Band gap
- Tl₃Bi₃(PS₄)₄: 1.88 eV
- Ag₆PS₅Br: 1.95 eV
- ruthenium tetraphosphide: 0.38 eV
- BaCd₂P₂: 1.46 eV
- RbTiPO₅: 3.35 eV
- LaZn₃P₃: 0.4 eV